For Ba2MnO2Ag1.86Se2, Eg = 1.18 eV. Eg(Mn4Si7) = 0.6 eV.